Table 3. Band gap of some solids
Material	E_g (eV)
OsSbS	1.2
osmium	0
LaOs4P12	0
OsZr	0
NpOs2	0
CsOs2O6	0